The conduction band of tellurium (Te) lies 0.33 eV above its valence band.

It takes around 4.48 eV to lift an electron across the forbidden gap of BaZn(TeO3)Cl2.

With a forbidden gap of 0.77 eV, Co2Ge3Te3 is a semiconductor.

With a forbidden gap of about 4.1 eV, calcium telluride is a wide-gap material.

SnTe(PbSe)4 and Cd5Te4Se have forbidden gaps of 0.14 and 1.43 eV, respectively.